RbV₃Sb₅ is a metallic conductor, and has no bandgap.

What is the bandgap of ScV₆Sn₆? It has none, as it is a metal.

ScVO₄ is a wide-gap material whose bandgap is about 3.49 eV.

The accepted value for the bandgap of VAl(TeO₄)₂ is approximately 2.9 eV.

Consider YVO₃, which has a bandgap of around 1.7 eV.

What is the bandgap of GaV₄Se₈? It is 0.17 eV.

For VAs, the bandgap is zero.

YbVO₄ (E_g = 3.79 eV) is a wide-gap material.

The bandgap of OsV₃ is 0 eV, as it is metallic.

Take the bandgap of Ca₅Mg₄(VO₄)₆ to be 2.59 eV.